Cs2ZnGe3Te8
Bandgap: 1.07 eV

Cu2.10Zn1.02Ge0.77Si0.20Se4
Bandgap: 1.41 eV

HfZn2
Bandgap: 0 eV

Na6ZnS4
Bandgap: 3.47 eV